Values from experiment

GaN (P63mc, film): Out-of-plane strain along [11-20] of GaN compressed in the (11-20) plane by -1.43e-3 along [1-100] and -9.39e-4 along [0001]; positive is tensile (uncertainty 0.4e-4) | measured | value 9.6 1e-4 strain